Y4S3(Si2O7) has a 3.6 eV band gap. The accepted value for the band gap of CuGaS2 is around 2.43 eV. Cu6PS5Cl possesses a band gap of about 2.22 eV. Y2S3 is a semiconductor whose band gap is 2.58 eV.